## Al2CuO4 (Fd-3m)
Experimental results
unit cell: a = 8.07 Å, 9.4 Å³ per atom

## HgCu2GeS4 (I-42m)
Experimental results
unit cell: a = 5.49 Å

## KSrCO3F (P-6m2, 293 K)
Experimental results
unit cell: a = 5.26 Å, c = 4.7 Å, 16.1 Å³ per atom

## VFeMoO7 (P-1, 153 K)
Experimental results
unit cell: 14.3 Å³ per atom